Gallium phosphide (GaP) has a wider bandgap (2.26 eV) than germanium phosphide (0.9 eV).

Boron monophosphide (Eg = 2.0 eV) is a semiconductor.

The bandgap of SrFe₂P₂ is 0 eV, as it is metallic.

Eg(RuPAs) = 0.8 eV.

GaAs0.6P0.4's bandgap is 1.91 eV.

Cd₃PCl₃ is known to have a bandgap of around 2.7 eV.

TlSbP₂S₆ (Eg = 2.34 eV) is a semiconductor.

MgTi₂(PO₅)₂'s bandgap is about 3.37 eV.

LaPt₃P is a metal (Eg = 0 eV).